For USi3, the forbidden gap is zero. SiP is a semiconductor. Its forbidden gap is approximately 1.71 eV. Fe3Si is a metallic conductor, and has no forbidden gap. The forbidden gap of Zr2Ru3Si4 is 0 eV, as it is metallic.